Na3MgC2O6Cl (Fd-3, at 589 nm) by measurement -> refractive index 1.514